For LaOCuS, Eg = 3.1 eV.

What is the band gap of Mo6I2S6? It has none, as it is a metal.

Y6Si2.5S14 has a wider band gap (2.4 eV) than Yb2S3 (2.38 eV).

Take the band gap of BS to be 3.1 eV.

Hg3S2I2 has a 2.25 eV band gap.

Ta2NiS5 is characterized by a band gap of 0.27 eV.

K3Ta2S11 is known to have a band gap of 2.21 eV.

It takes approximately 2.05 eV to lift an electron across the band gap of Mg2SnS4.

Another example is Cu6PS5Br, with a band gap of 2.2 eV.